Dy4GaSbS9 has a bandgap of approximately 2.58 eV. What is the bandgap of Cu0.645Ga0.615Ge0.38S2? It is 2.28 eV.